The accepted value for the band gap of Ga0.2In1.8Se3 is 1.98 eV. How wide is the band gap in KSc(SeO3)2? It's 5.4 eV. With a band gap of 1.8 eV, GaTe0.65Se0.35 is a semiconductor. For ZnSe0.91Te0.09, the band gap is 2.42 eV. Li2In2GeSe6 is known to have a band gap of about 2.3 eV. Cs2Ga2Se5 exhibits a band gap of 2.08 eV. It takes 1.68 eV to lift an electron across the band gap of copper gallium selenide (CuGaSe2). SnZrSe3 is a semiconductor with a band gap of 1.07 eV. Zn0.59Be0.41Se exhibits a band gap of around 3.64 eV. The valence and conduction bands of BaFe1.79Se3 are separated by around 0.3 eV.